What is the energy gap of PbVO₃Cl? It is 2.25 eV.

The accepted value for the energy gap of CsPb₂Cl₅ is 4.27 eV.

C₁₆H₂₂Cl₆F₂N₂Sn is known to have an energy gap of 4.24 eV.

$E_g$(CdCl₂) = 6.4 eV.